What is the band gap of BaCdGeS4? It is 2.58 eV.

What is the band gap of In2S3? It is around 2.0 eV.

BaHf0.331Zr0.669S3 is a semiconductor whose band gap is 1.88 eV.

The valence and conduction bands of K2TiCu2S4 are separated by 2.04 eV.